The band gap of BaBiBS₄ is 2.34 eV. BaBrI possesses a band gap of 5.58 eV. Ba₂ScTaO₆ is known to have a band gap of 4.66 eV. Barium lithium fluoride exhibits a band gap of 9.8 eV.